The valence and conduction bands of KClO4 are separated by 6.0 eV. Take the band gap of TbTaO4 to be about 4.0 eV. The band gap of Bi2ZnOB2O6 (3.03 eV) is narrower than that of CsCa2Nb3O10 (3.65 eV).